Values from experiment

compound	magnetic order (measured)
Ba2MnTeO6 (Fm-3m, in a type I pattern, by neutron scattering, at low temperature)	antiferromagnetic
LiMnAs (P4/nmm, powder, tetragonal, 1.6 K)	antiferromagnetic
UNiSi2 (Cmcm, ceramic, orthorhombic, CeNiSi2-type)	ferromagnetic
Ba6Cr2S10 (P-62c, powder, hexagonal, dimerized face-sharing CrS6 chains, 4 K)	antiferromagnetic
LaNi4B (P6/mmm, by magnetic susceptibility and magnetisation)	none
CsCoCl3 (P63/mmc, at low temperature)	antiferromagnetic
Ni2P (P-62m, down to 2 K, by SQUID magnetometry)	none
LuFeO3 (Pnma, canted, with a weak net moment)	antiferromagnetic